Mg2Si's bandgap is around 0.78 eV.

The accepted value for the bandgap of La2Se3 is around 2.3 eV.

For Cu2I2Se6, the bandgap is around 1.95 eV.

Cs2CdGe3Se8 is a semiconductor whose bandgap is 2.49 eV.

Lu2EuSe4 exhibits a bandgap of 1.7 eV.

Cu3AsSe4 (I-42m)'s bandgap is around 0.88 eV.